Experimental results

BaF2 (Fm-3m): Bulk modulus of BaF2 after the change from fluorite to the hexagonal P63/mmc (Ni2In-type) phase, extrapolated to zero pressure (the phase's own value, not a difference; the source lists 56.9 GPa for fluorite BaF2) by measurement -> value 56 GPa
La4Ni3O8 (I4/mmm, powder): Pressure, on compression at room temperature, above which the T' structure of La4Ni3O8 (fluorite La-O2-La blocks) begins to transform reversibly to the denser T-dagger structure (rock-salt LaO blocks, shorter a and longer c); the two phases coexist up to about 40 GPa by measurement -> value 21 GPa
Fe (Im-3m, bcc to hcp, 300 K): bcc to hcp transition on compression, seen as a sharp drop in thermal conductivity by measurement -> value 13 GPa
ScVO4 (I41/amd, powder, zircon, 300 K): onset of zircon to scheelite on compression by measurement -> value 8.7 GPa
TiH2 (I4/mmm): Pressure up to which TiH2 keeps its tetragonal I4/mmm structure with no further transition (highest pressure reached, so a lower bound; non-hydrostatic compression run) by measurement -> value 90 GPa
NaF (Fm-3m, 295 K): Approximate pressure at which NaF transforms from the rock-salt (B1) to the CsCl-type (B2) structure at room temperature by measurement -> value 23 GPa
VO2 (P21/c, powder, monoclinic M1, 300 K): M1 to M1' (isostructural, second order) by measurement -> value 13 GPa
AlP (F-43m): Pressure at which zinc-blende AlP transforms to the NiAs-type phase under compression (uncertainty ±5 GPa) by measurement -> value 9.5 GPa
Sb2Te3 (R-3m, nanostructure): Approximate pressure at which the axial ratio c/a of the rhombohedral phase passes through its minimum: c/a falls with pressure below it (c shrinks faster than a) and rises above it by measurement -> value 4 GPa
TiO2 (P21/c, powder): Approximate pressure at which polycrystalline anatase TiO2 turns into the baddeleyite (P21/c) phase on room-temperature compression; baddeleyite is the high-pressure side. An observed onset, not an equilibrium boundary: on release it goes to the alpha-PbO2 form near 7 GPa by measurement -> value 13 GPa
Cs4PbCl6 (R-3c): Approximate hydrostatic pressure at which the trigonal R-3c phase transforms, by a first-order transition, to an orthorhombic Cmce phase on compression at room temperature by measurement -> value 3.4 GPa
Bi2Se3 (R-3m, powder, rhombohedral tetradymite, 300 K): onset of alpha (R-3m) to beta (C2/m) on compression by measurement -> value 9.7 GPa